GaAs (F-43m, Hall, 295 K) by measurement -> hole mobility 460 cm²/(V s)